The band gap is 2.4 eV in KAgTeS3, against 0.65 eV in PdSSe.

CaCe2S4 exhibits a band gap of approximately 2.15 eV.

Consider Hg3S2Cl2, which has a band gap of around 2.56 eV.

Sr2MnGe2OS6 is known to have a band gap of approximately 3.2 eV.

With a band gap of approximately 2.12 eV, CuY3GeS7 is a semiconductor.